Task: give the experimental result for SbPbClO2 (Cmcm).
Answer: unit cell a = 5.603 Å, b = 12.245 Å, c = 5.448 Å, 18.69 Å³ per atom

Task: give the experimental result for H2C6S3N3 (P21/c, 293 K).
Answer: unit cell 13.66 Å³ per atom